Another example is GaP0.8As0.2, with a bandgap of 2.2 eV.

The conduction band of AsP lies around 0.23 eV above its valence band.

The bandgap is 2.03 eV in GaP0.5As0.5, against 1.71 eV in SiP.

TaP is metallic, so its bandgap is 0 eV.

With a bandgap of around 0.19 eV, As0.41P0.59 is a narrow-gap material.

What is the bandgap of EuMn2P2? It is approximately 0.68 eV.

Mn3P is metallic, so its bandgap is 0 eV.

FeP4 is a narrow-gap material with a bandgap of approximately 0.32 eV.

Na6Pb3(PS4)4 is characterized by a bandgap of 2.7 eV.